K4GeSe4 is a semiconductor whose band gap is around 2.46 eV. E_g(KBa2SnS4Cl) = 2.3 eV. It takes 1.75 eV to lift an electron across the band gap of Cs1.96K0.04AgBiBr6. The conduction band of K2Au4CdS4 lies 2.79 eV above its valence band. The band gap in (K3I)SmB12(GaS4)3 amounts to about 2.35 eV. Another example is KZn2BO3Br2, with a band gap of approximately 5.93 eV.